Laboratory data

formula	value (measured) [cm-1]
Ga2O3 (R-3c): Frequency of the second-lowest Eu infrared TO phonon with all Ga of corundum Ga2O3 replaced by Al (sapphire); up from 332.4 cm-1 with no Al	439.3